LiI is characterized by a band gap of approximately 6.1 eV.

The band gap in K0.8Ti1.73Li0.27O4 amounts to approximately 3.79 eV.

Li2MnSn3S8 is a semiconductor with a band gap of approximately 1.28 eV.

The band gap in CsLi0.2W1.8O6 amounts to around 3.5 eV.

How wide is the band gap in LiLuF4? It's around 11.0 eV.

With a band gap of 3.85 eV, Li0.016Ni0.984O is a wide-gap material.

With a band gap of 2.17 eV, Li2MnO3 is a semiconductor.

Hg3Li has a band gap of 0 eV. It is a metal.

The band gap of Li3CuO3 (0.88 eV) is narrower than that of Li2SrGeS4 (3.75 eV).